[measured] FeSn (P6/mmm, in the basal plane, 295 K): resistivity = 175 μΩ cm
[measured] PdCrO2 (R-3m, delafossite, paramagnetic, in the basal plane, 295 K): resistivity = 8.2 μΩ cm